Researchers measured AlNi (Pm-3m) and found that its elastic constant C12 is 143.2 GPa. When KZnF3 (Pm-3m) is measured, the elastic constant C12 is 52.7 GPa. Researchers measured Cu (Fm-3m, fcc, 300 K) and found that its elastic constant C12 is 120.9 GPa. When PbF2 (Fm-3m, at room temperature) is measured, the elastic constant C12 is 47.1 GPa. Researchers measured Bi2Te3 (R-3m, 300 K) and found that its elastic constant C12 is 21.77 GPa. When Li2B4O7 (I41cd) is measured, the elastic constant C12 is 1.1 GPa. Researchers measured Cr2O3 (R-3c) and found that its elastic constant C12 is 148 GPa. Researchers measured Nb (Im-3m, 300 K) and found that its elastic constant C12 is 134 GPa. Researchers measured Li (Im-3m) and found that its elastic constant C12 is 11.7 GPa. Researchers measured NaNO3 (R-3c, by ultrasonic pulse echo, on a single crystal) and found that its elastic constant C12 is 21 GPa. When KLiSO4 (P63) is measured, the elastic constant C12 is 28.66 GPa. When YbAl3 (Pm-3m, cubic AuCu3-type, 300 K) is measured, the elastic constant C12 is 18 GPa. Researchers measured MgSiO3 (Pnma) and found that its elastic constant C12 is 146 GPa. When UPt3 (P63/mmc) is measured, the elastic constant C12 is 144 GPa. When Te (P3121) is measured, the elastic constant C12 is 8.45 GPa. Researchers measured InSb (F-43m, 0 K) and found that its elastic constant C12 is 37.88 GPa.